Ba2Mn2Sb2O is a semiconductor. Its band gap is approximately 0.59 eV.

Eu(CdSb)2 has a 0.52 eV band gap.

MgAgSb (Eg = 0.16 eV) is a narrow-gap material.

BiSnSbO6 has a 2.83 eV band gap.